KCu4S2Te is metallic, so its band gap is 0 eV.

K2ZnSn2Se6 has a 1.71 eV band gap.

With a band gap of 4.3 eV, K3WO3F3 is a wide-gap material.

The valence and conduction bands of K2Ag2SnSe4 are separated by 1.8 eV.

What is the band gap of KIO3? It is approximately 4.02 eV.

For K2Cd(SeO3)2, the band gap is about 4.77 eV.

K4GeSe4 ($E_g$ = 2.46 eV) is a semiconductor.

For K2ZnSe2, $E_g$ = 3.4 eV.

KI has a 6.2 eV band gap.

KSrCO3F is characterized by a band gap of about 6.36 eV.